By experiment, one obtains for Ba3HoRu2O9 (P63/mmc) a unit cell of a = 5.884 Å, c = 14.506 Å, 14.50 Å³ per atom.
By experiment, one obtains for Cu2CdGeS0.2Se3.8 (I-42m) a unit cell of a = 5.739 Å, c = 11.033 Å.
By experiment, one obtains for Zn2CuAu (Fm-3m) a unit cell of a = 6.11 Å, 14.26 Å³ per atom.
Measurements on Cu2PHO5 (Pnnm) yield a unit cell of a = 8.062 Å, b = 8.384 Å, c = 5.881 Å, 11.04 Å³ per atom.
Measurements on HoTaO4 (C2/c, powder) yield a unit cell of b = 10.936 Å.
Measurements on WB3 (P63/mmc, powder, hexagonal, 300 K) yield a unit cell of a = 5.199 Å, c = 6.347 Å.
Measurements on NaZnF3 (Pnma, 293 K) yield a unit cell of a = 5.579 Å, b = 7.765 Å, c = 5.409 Å, 11.72 Å³ per atom.
By experiment, one obtains for Rb2LiFeF6 (R-3m, 12-layer polytype) a unit cell of a = 5.88 Å, c = 28.79 Å.
By experiment, one obtains for Na3AlF6 (P21/c, 295 K) a unit cell of 11.79 Å³ per atom.
By experiment, one obtains for CoH20C4N2Cl4O4 (P-1, 100 K) a unit cell of 9.86 Å³ per atom.
By experiment, one obtains for EuZn2Sn2 (P4/nmm) a unit cell of a = 4.528 Å, c = 11.37 Å.
Measurements on Sr2SnO4 (I4/mmm, powder) yield a unit cell of a = 4.053 Å, c = 12.6 Å.
Measurements on Na2ZnH8S2O12 (P21/c, 170 K) yield a unit cell of 9.85 Å³ per atom.
By experiment, one obtains for CoP2H18C6N2O8 (C2/c, 293 K) a unit cell of 8.85 Å³ per atom.
By experiment, one obtains for BaTiO3 (R3m) a unit cell of a = 5.656 Å, c = 6.953 Å, 12.84 Å³ per atom.
Measurements on ZnCu (Pm-3m) yield a unit cell of a = 2.959 Å.